Take the band gap of Gd4O4Se3 to be around 1.46 eV.

With a band gap of 0.6 eV, CeSbSe2O is a semiconductor.

K3AgSn3Se8 possesses a band gap of 1.8 eV.

For (TaSe4)2I, $E_g$ = 0.26 eV.